YAl3(BO3)4's band gap is 7.5 eV. The band gap of MoAl3 is 0 eV, as it is metallic. VAl(TeO4)2 is known to have a band gap of approximately 2.9 eV. The band gap of UAl3 is 0 eV, as it is metallic.